Table 4. Energy gap of some solids
Material	E_g (eV)
Tl2Ge2Se5	2.0
TlMo6O17	0
Zr3Tl	0
TlNi2S2	0
TlGaSnSe4	1.95
Tl2Mn2O7	1.6
AgTlSe2	0.72
TlInS2	2.2
CdTl2Se4	0.84
AgTlS2	1.1